Band gap
- BiB2O4F: 4.43 eV
- LiB3O5: 7.78 eV